Reported measurements

Experiments find that YMnO3 (P63cm, hexagonal, 4 K) has an elastic constant C11 of 185 GPa.
Experiment gives ZnFe2O4 (Fd-3m) an elastic constant C11 of 250.5 GPa.
Experiment gives Fe0.272Ni0.728 (Fm-3m) an elastic constant C11 of 230.4 GPa.
Experiments find that CH4N2S (Pnma, 293 K) has an elastic constant C11 of 10.24 GPa.
Experiments find that ThO2 (Fm-3m, fluorite, 300 K) has an elastic constant C11 of 360.7 GPa.
Experiment gives MoS2 (P63/mmc) an elastic constant C11 of 238 GPa.
Experiments find that HoNi2B2C (I4/mmm, 77 K) has an elastic constant C11 of 294.7 GPa.
Experiment gives U (Cmcm, 300 K) an elastic constant C11 of 215 GPa.
Experiments find that Zn4B6O13 (I-43m) has an elastic constant C11 of 312.2 GPa.
Experiments find that FeS2 (Pa-3, 300 K) has an elastic constant C11 of 381.8 GPa.
Experiment gives GaPO4 (P3121) an elastic constant C11 of 66.6 GPa.
Experiments find that GaN (P63mc, film, wurtzite) has an elastic constant C11 of 365 GPa.